Bandgap
- HfS0.4Se1.6: 1.35 eV
- hafnium trialuminide (HfAl3): 0 eV
- Cd0.277Hg0.723Te: 0.2 eV
- HgTlS2: 1.28 eV
- Rb2Hg6S7: 1.55 eV
- Hg4K: 0 eV